The valence and conduction bands of Cs3(Sb0.43Bi0.57)2Br9 are separated by 2.11 eV.

For Cs2NaY0.997Ce0.003Br6, the band gap is approximately 6.16 eV.